Table 7. Band gap of some solids
Material	Eg (eV)
Ga1.8In0.2O3	4.36
Yb2O3	4.9
MgSn(OH)6	4.09
KClO3	8.0
K4Ce2Ta10O30	2.3
Fe(IO3)3	2.1